Reported measurements

Task: give the experimental result for ZnO (P63mc, film, hexagonal wurtzite, UV-Vis absorption).
Answer: band gap 3.3 eV

Task: give the experimental result for GaSe (P-6m2, quoted from Bube 1960, 300 K).
Answer: band gap 2.0 eV

Task: give the experimental result for LiIO3 (P63, experimental indirect gap at room temperature).
Answer: band gap 4.4 eV

Q: What band gap has been measured for BaTiS3 (P63/mmc, lowest infrared absorption edge)?
A: 0.3 eV.

Q: What band gap has been measured for ZnTe (F-43m, film, 251 nm, UV-Vis absorption)?
A: 2.4 eV.

Q: What band gap has been measured for InAgS2 (I-42d, polarized electroreflectance, 300 K)?
A: 1.9 eV.

Q: What band gap has been measured for Ga0.2In1.8Se3 (P61, position of the exponential absorption edge (optical pseudogap), in the basal plane, 295 K)?
A: 2.0 eV.

Q: What band gap has been measured for Li2PtO3 (C2/m, UV-visible reflectance)?
A: 2.3 eV.

Q: What band gap has been measured for Sr0.98Ba0.02SnO3 (Pnma, optical absorption edge)?
A: 4.0 eV.

Q: What band gap has been measured for CdGeP2 (I-42d)?
A: 1.8 eV.

Q: What band gap has been measured for Ca0.98Mg0.02TiO3 (Pnma, UV-vis, 295 K)?
A: 3.4 eV.

Task: give the experimental result for Bi4O7 (P-1, powder, UV-vis diffuse reflectance).
Answer: band gap 1.8 eV

Task: give the experimental result for GaSe0.306Te0.694 (C2/m, nanostructure, monoclinic layered, photoluminescence, 300 K).
Answer: band gap 1.7 eV

Task: give the experimental result for SrTaO2N (I4/mcm).
Answer: band gap 2.2 eV

Q: What band gap has been measured for Cs3Sb0.96Bi1.04Cl9 (P321, diffuse reflectance)?
A: 2.8 eV.

Task: give the experimental result for Ca2.5Sr0.5Ti2O7 (Cmc21, optical absorption, 295 K).
Answer: band gap 3.9 eV